Experiments find that Rb2SnCl6 (Fm-3m, powder, diffuse reflectance) has an optical gap of 4.42 eV. Experiment gives Cu2FeSnS4 (I-42m, at an unstated temperature, from a Tauc plot of absorbance, the lower of two powders, the other giving 1.39 eV) an optical gap of 1.32 eV. Experiment gives P (Cmce, nanostructure, 1 layer, polarised reflectance, 77 K) an optical gap of 1.73 eV. Experiment gives NaNbO3 (Pmc21, at an unstated temperature, from a diffuse-reflectance Tauc plot, on a powder) an optical gap of 3.52 eV. Experiments find that Nb3Cl8 (P-3m1, 100 nm, optical absorption peak) has an optical gap of 1.12 eV. Experiment gives Ba2CoWO6 (Fm-3m, surface photovoltage at room temperature) an optical gap of 2.6 eV. Experiment gives PbTe0.9972I0.0028 (Fm-3m, diffuse reflectance (DRIFTS), 295 K) an optical gap of 0.33 eV. Experiments find that PrScO3 (Pnma, extrapolated as a direct edge, at an unstated temperature, by spectroscopic ellipsometry, on a film) has an optical gap of 5.76 eV. Experiment gives LiGaO2 (Pna21, at an unstated temperature, on a sample made by ion exchange) an optical gap of 5.6 eV. Experiments find that ZnV2O6 (C2, from a Tauc plot for an indirect gap, at an unstated temperature, by diffuse reflectance, on a powder) has an optical gap of 2.09 eV. Experiment gives C40H60N2O6 (P-1, film, optical absorption) an optical gap of 1.91 eV. Experiment gives K2HC3N3O3 (Cmcm, UV absorption cut-off edge) an optical gap of 4.94 eV.